Sr0.25Pb1.75GeSe4
Band gap: 1.45 eV

Ge10Ir4Y5
Band gap: 0 eV

Cu2ZnSn0.3Ge0.7S4
Band gap: 1.98 eV

Li2SrGeS4
Band gap: 3.75 eV

Ga4Pb4GeS12
Band gap: 2.35 eV

CsSn0.28Ge0.72Br3
Band gap: 2.3 eV

Ag8GeS6
Band gap: 1.39 eV

Mo3Ge
Band gap: 0 eV

Li2Mg2Ge2S6
Band gap: 3.18 eV

PbGa2GeS6
Band gap: 2.37 eV